| compound | unit cell, lab-measured |
|---|---|
| TeWNCl4F5 (P-1) | 20.86 Å³ per atom |
| Na6BiSb (P63/mmc) | a = 5.415 Å, c = 9.595 Å |
| CsV2O5 (P21/c) | 16.89 Å³ per atom |
| Al2PbO4 (P1) | 14.14 Å³ per atom |
| Ag2HgI4 (I-4) | a = 6.317 Å, c = 12.633 Å, 36.01 Å³ per atom |
| C2H5O2N (P21/c, 100 K) | 7.60 Å³ per atom |
| RuC4O4 (P21/c) | 16.04 Å³ per atom |
| PtS (P42/mmc) | a = 3.47 Å, c = 6.1 Å, 18.36 Å³ per atom |
| Ba2PrCu4O8 (Cmmm) | a = 3.903 Å, b = 27.293 Å, c = 3.884 Å, 13.79 Å³ per atom |
| TiP (P63/mmc, powder) | a = 3.51 Å, c = 11.75 Å |
| Ca2MnAl0.25Ga0.75O5 (Pnma) | b = 15.301 Å |
| Ca5Al6O14 (Cmc21) | a = 11.253 Å, b = 10.966 Å, c = 10.29 Å, 12.70 Å³ per atom |
| LaAu (Cmcm) | a = 3.95 Å, b = 11.2 Å, c = 4.78 Å |
| K2Mn2Be3F12 (P213, 293 K) | a = 10.075 Å, 13.46 Å³ per atom |
| Rb0.93Co0.93V1.07F6 (Fd-3m, 301 K) | a = 10.325 Å |
| PbCl2 (Pnma) | a = 7.608 Å, b = 4.525 Å, c = 9.03 Å, 25.91 Å³ per atom |
| C9H9O2S (C2, 296 K) | 10.40 Å³ per atom |
| LaMn0.75Ni0.25O3 (Pnma, 300 K) | a = 5.492 Å |
| PdPb2 (I4/mcm, powder) | a = 6.863 Å, c = 5.84 Å |
| PrFe4Sb12 (Im-3) | a = 9.135 Å |
| Co0.5Ni0.5 (Fm-3m) | a = 3.532 Å |
| PH9C3NO3 (P21/c, 150 K) | 9.07 Å³ per atom |
| FeGe (C2/m) | a = 11.838 Å, b = 3.937 Å, c = 4.934 Å |
| BaLiSb (P63/mmc, 293 K) | a = 4.898 Å, c = 9.014 Å, 31.22 Å³ per atom |
| ScNi5 (P6/mmm) | a = 4.69 Å, c = 3.887 Å, 12.34 Å³ per atom |
| FeF3 (Fd-3m) | a = 10.325 Å, 17.20 Å³ per atom |
| NdTlAg2S3 (Pnma, 296 K) | a = 13.814 Å, b = 4.165 Å, c = 11.401 Å, 23.43 Å³ per atom |
| C9H11N2O2 (P-1, 120 K) | 9.08 Å³ per atom |
| CsAgH12C4S4N2O8 (C2/c) | 11.93 Å³ per atom |
| ZrTi(PbO3)2 (P4mm) | a = 4.042 Å, c = 4.127 Å |
| NiFe1.8Al0.2O4 (Fd-3m) | a = 8.292 Å |
| Li3SmBi2 (P-3m1, 200 K) | c = 7.362 Å |